C₄H₁₉Cs₁₉Hg₇N₄Se₁₉ and CsGaSe₃ have band gaps of 2.1 and 2.17 eV, respectively.

With a band gap of 2.1 eV, CsSnBr2.01Cl0.99 is a semiconductor.

The band gap of CsTaN₂ is 2.2 eV.